The energy gap in TlFeSe2 amounts to about 0.68 eV. For thallium (Tl), the energy gap is zero. Consider Tl2Hg3S4, which has an energy gap of about 2.05 eV. Tl3Y has an energy gap of 0 eV. It is a metal.